Researchers measured MoPbO4 (I41/a) and found that its unit cell is a = 5.434 Å, c = 12.107 Å, 14.90 Å³ per atom.
When RhSn (P213, powder) is measured, the unit cell is a = 5.13 Å.
When MgCuAs (P4/nmm) is measured, the unit cell is a = 3.961 Å, c = 6.238 Å, 16.31 Å³ per atom.
When ZnCu2GeSe4 (I-42m) is measured, the unit cell is a = 5.61 Å, c = 11.046 Å, 21.73 Å³ per atom.
Researchers measured Ti (P6/mmm, polycrystal) and found that its unit cell is a = 4.627 Å, c = 2.83 Å.
When CeAuAl4Ge2 (R-3m, rhombohedral layered, hexagonal setting, 300 K) is measured, the unit cell is a = 4.233 Å, c = 31.568 Å.
Researchers measured NaNbS2 (P63/mmc) and found that its unit cell is a = 3.366 Å, c = 14.52 Å, 17.81 Å³ per atom.
Researchers measured C3H6O2 (P2/c, 208 K) and found that its unit cell is 8.41 Å³ per atom.
When Ag3SbS3 (R3c) is measured, the unit cell is a = 11.046 Å, c = 8.721 Å, 21.94 Å³ per atom.
When BaPuO3 (Pnma) is measured, the unit cell is a = 6.193 Å, b = 8.744 Å, c = 6.219 Å, 16.84 Å³ per atom.
Researchers measured Ba2NaIO6 (Fm-3m, powder) and found that its unit cell is a = 8.334 Å.
When K2Hg3C8N8O8 (P-1) is measured, the unit cell is 15.44 Å³ per atom.
Researchers measured CeNbO4 (C2/c, 100 K) and found that its unit cell is a = 7.261 Å, b = 11.403 Å, c = 5.162 Å.
When MnH3C2O3 (P21/c, 120 K) is measured, the unit cell is 9.60 Å³ per atom.
Researchers measured La3Ni1.89Sn7 (Cmmm, 295 K) and found that its unit cell is a = 4.603 Å, b = 27.578 Å, c = 4.613 Å.
Researchers measured YbVO4 (I41/amd, powder) and found that its unit cell is a = 7.043 Å, c = 6.247 Å.
Researchers measured ZnTe(H2N)2 (P21, powder) and found that its unit cell is a = 4.222 Å, b = 6.906 Å, c = 7.303 Å.
Researchers measured Ba2YCu3O7 (Pmmm) and found that its unit cell is a = 3.813 Å, b = 3.881 Å, c = 11.63 Å, 13.24 Å³ per atom.
When SmRh2 (Fd-3m, powder) is measured, the unit cell is a = 7.537 Å.
Researchers measured SrAgF4 (I4/mcm, powder) and found that its unit cell is c = 11.12 Å.
When N2H4O3 (P42, 123 K) is measured, the unit cell is a = 7.98 Å, c = 9.78 Å, 8.65 Å³ per atom.
Researchers measured Gd0.7Sm0.3MnSi (P4/nmm) and found that its unit cell is a = 4.013 Å, c = 7.172 Å.
When ZnCl2 (P21/c) is measured, the unit cell is 25.10 Å³ per atom.
Researchers measured Ca2AlFeAsO3 (P4/nmm, polycrystal) and found that its unit cell is a = 3.713 Å, c = 15.407 Å.
When C10H8I2N2Pd (C2/c, 293 K) is measured, the unit cell is a = 17.232 Å, b = 9.827 Å, c = 7.687 Å.
When C10H14ON10Cl2 (P2/c, 90 K) is measured, the unit cell is 10.00 Å³ per atom.
When C10H12N2O5 (P-1, 90 K) is measured, the unit cell is 9.40 Å³ per atom.
When Nb0.96Ti0.04FeSb (F-43m, 96.2% dense) is measured, the unit cell is a = 5.947 Å.
When Y5GaCo5 (Cmcm) is measured, the unit cell is a = 4.123 Å, b = 10.289 Å, c = 20.539 Å.
When Ga2O3 (C2/m, beta (monoclinic), 300 K) is measured, the unit cell is a = 12.2 Å.
Researchers measured VO2 (P21/c, monoclinic M1, 300 K) and found that its unit cell is a = 5.355 Å, b = 4.525 Å, c = 5.382 Å.
Researchers measured Zn4B6SeO12 (I-43m, 40 K) and found that its unit cell is a = 7.681 Å, 9.85 Å³ per atom.